Laboratory data

composition & method & unit cell \\
\hline
Lu2MgS4 (Fd-3m) & experiment & a = 10.949 Å, 23.44 Å³ per atom \\
NaC4ON5H2 (P21/c, 200 K) & experiment & 13.81 Å³ per atom \\
KLaS2 (R-3m) & experiment & a = 4.265 Å \\
ZnCr2O4 (Fd-3m) & experiment & a = 8.297 Å, 10.20 Å³ per atom \\
H4C5Br3N (C2/m, 133 K) & experiment & 15.90 Å³ per atom \\
Ag2MgGaF7 (Imma, powder) & experiment & a = 7.257 Å, b = 10.21 Å, c = 7.664 Å \\
LaSrMnO4 (I4/mmm, layered K2NiF4 structure, tetragonal, 300 K) & experiment & a = 3.786 Å, c = 13.163 Å \\
Ba2GdInSe5 (Cmc21, 153 K) & experiment & a = 4.269 Å, b = 18.79 Å, c = 13.269 Å, 29.57 Å³ per atom \\
C14H16N3O7V (Pbcm, 293 K) & experiment & a = 8.171 Å, b = 29.454 Å, c = 6.64 Å \\
C4HCl2KO4 (P1, 90 K) & experiment & 14.28 Å³ per atom \\
U3H2O10 (P-1) & experiment & 14.16 Å³ per atom \\
Ti0.9Mg0.1O2 (I41/amd, nanostructure) & experiment & a = 3.792 Å, c = 9.46 Å \\
SnS0.8Se1.2 (P-3m1, CdI2-type layered) & experiment & c = 6.05 Å \\
CrHO2 (Pnma, powder) & experiment & a = 9.86 Å \\
PbO (P4/nmm, 182 K) & experiment & a = 3.963 Å, c = 5.009 Å, 19.67 Å³ per atom \\
SrRu0.6Mn0.4O3 (I4/mcm, 290 K) & experiment & a = 5.471 Å, c = 7.947 Å \\
Zn2AsHO5 (P-1) & experiment & c = 6.723 Å \\
UWC2 (Pnma, powder, 295 K) & experiment & a = 5.614 Å, b = 3.245 Å, c = 10.964 Å \\
Co2P2O7 (P21/c, 173 K) & experiment & 10.99 Å³ per atom \\
BaCd2P2 (P-3m1, powder) & experiment & a = 4.402 Å \\
Ca3Al2H12O12 (Ia-3d) & experiment & a = 12.57 Å, 8.56 Å³ per atom \\
Mn2.2Fe0.8Sn (P63/mmc) & experiment & a = 5.59 Å, c = 4.469 Å \\
Mg13Ir3 (R-3c) & experiment & a = 16.07 Å, c = 8.449 Å, 19.68 Å³ per atom \\
MgCo3V8O16 (Fd-3m) & experiment & a = 8.39 Å \\